Values from experiment

[experimental] SnSe2 (P-3m1, polycrystal): Donor ionisation energy (depth below the conduction band edge, positive) in SnSe2 with Cl on 0.2% of Se sites (nominal), 9e18 electrons per cm3 at 300 K, just short of the metallic transition; the undoped sample gave 13.97 meV: value = 3.77 meV
[experimental] Ba3V2O8 (R-3m, powder): Spin gap (lowest singlet-to-triplet magnetic excitation, not a band gap) of antiferromagnetically coupled Cr5+ (S=1/2) pairs in Ba3V2O8 with 47% of the V replaced by Cr; the singlet lies lower, and the gap equals that of Ba3Cr2O8 within resolution: value = 1.3 meV
[experimental] C (P63/mmc, film, 5 layers, 30 K): Fermi level minus Dirac-point energy in graphene whose top layer has 0.08 at.% N, about 90% of it substitutional; positive means electron doping, and the undoped sample gives 0 (a band shift, not a gap: no gap opening was seen): value = 80 meV
[experimental] WS2 (P63/mmc, film, 2 layers): Energy separation between the unoccupied (upper) and occupied (lower) in-gap levels of an isolated, negatively charged C atom on an S site in bilayer WS2 (Coulomb repulsion plus spin splitting): value = 770 meV
[experimental] ZnTe (F-43m): Ionisation energy of the neutral acceptor formed by dilute Li on a Zn site in ZnTe (hole binding energy; level above the valence-band maximum): value = 61 meV
[experimental] EuCd2Sb2 (P-3m1, 4.2 K): decrease of the band gap in a magnetic field of about 2 T: value = 45 meV
[experimental] GaAs (P63mc, nanostructure): Total fall in the room-temperature photoluminescence energy of the bright conduction band to heavy-hole transition of a wurtzite GaAs nanowire, from greatest compression to greatest tension under uniaxial (not biaxial) stress along c; the strain range is stated as ±2% and was inferred from a k·p fit: value = 345 meV
[experimental] Cu (Fm-3m, film, (111) face): Saturated work function of epitaxial Cu(111) films on Pd(111), from just under 2.5 monolayers (about 0.5 nm) up to 1.0 nm thick, minus that of the bare Pd(111) substrate (negative means lower than bare Pd). It is a small rise from the minimum of -725 meV at 2.0 monolayers: value = -690 meV
[experimental] Mn(BiTe2)2 (R-3m, film, 1 layer): Lower bound on the gap between valence and conduction bands of a one-septuple-layer MnBi2Te4 film (the gap is larger than this value): value = 300 meV
[experimental] TiSe2 (P-3m1, powder): Activation energy (+/- 28 meV) for quasi-two-dimensional diffusion of intercalated (interstitial) Li in TiSe2, at 0.25 Li per formula unit and above 300 K. Positive means a barrier to Li hopping. It is a migration energy, not an insertion energy: value = 501 meV
[experimental] Ge(BiTe2)2 (R-3m, 4 K): Energy of the surface Dirac point relative to the Fermi level (negative = below it; not a band gap) in unsubstituted GeBi2Te4, the Sb-free end of the Ge(Bi,Sb)2Te4 series, from the tunnelling dI/dV minimum: value = -280 meV
[experimental] AlGaAs2 (F-43m): Optical (vertical) ionisation energy of the Te DX centre to the conduction band in Te-doped Al0.35Ga0.65As (positive): value = 850 meV
[experimental] KTaO3 (Pm-3m): Arrhenius activation energy for 90-degree reorientation of an isolated off-centre Li+ dipole in KTaO3 with 5% of K replaced by Li, at 1 bar: value = 79 meV
[experimental] ZrN (Fm-3m, film): Height of the metal/semiconductor (Schottky) barrier that electrons cross from ZrN into ScN in an epitaxial multilayer of 4 nm ZrN and 6 nm ScN on MgO, fitted to the measured cross-plane conductivity between 300 and 475 K. It is a barrier height, not a band gap, and the interface orientation is not stated to be (110): value = 280 meV
[experimental] CdTe (F-43m, film, 5 K): Band gap (first heavy-hole to first conduction subband) at 5 K of a (001) superlattice of 38.7 A HgTe wells (about 12 cation planes) and 43.3 A Cd-rich barriers (about 13 planes). The barriers are not pure CdTe but Hg(1-x)Cd(x)Te with mean x about 0.58: value = 160 meV
[experimental] SiC (R3m, 15-layer polytype, 77 K): Ionisation energy of the Al acceptor (level above the valence band top) in 15R-SiC, deeper of the two hexagonal-like sites; dilute Al, about 1e18 cm-3; uncertainty about 2 meV: value = 221 meV